Strontium orthostannate (Sr2SnO4) ($E_g$ = 4.6 eV) is a wide-gap material. Strontium is a metal ($E_g$ = 0 eV). The valence and conduction bands of strontium hafnate are separated by 6.1 eV. Ag8SnSe6 possesses a band gap of 0.82 eV. Cs2Ag2SnS4 is a semiconductor. Its band gap is 2.72 eV. The band gap of Cs2CdSn3Se8 is about 2.16 eV. The accepted value for the band gap of Na2ZnSnS4 is 3.1 eV. The accepted value for the band gap of Li2MnSnSe4 is about 2.03 eV. With a band gap of 0.25 eV, Tl2SnTe5 is a narrow-gap material. For Cu2BaSnSe2S2, the band gap is approximately 1.63 eV.